Reported measurements

compound	unit cell (measured)
NaNbO3 (R3c, powder, 12 K)	a = 5.481 Å, c = 13.685 Å
Mg3As2 (Pn-3m)	a = 6.1 Å, 22.70 Å³ per atom
H2C5S3Br2 (P21/c, 120 K)	17.59 Å³ per atom
K2ZnCr4H4O16 (P-1)	13.58 Å³ per atom